| Crystal | Energy gap (eV) |
|---|---|
| Li₃SrMnN₃ | 1.11 |
| Sr0.95Ti0.95Cu0.05O3 | 3.27 |
| BaSrInO₃F | 4.08 |
| Sr₂GaNbO₆ | 3.8 |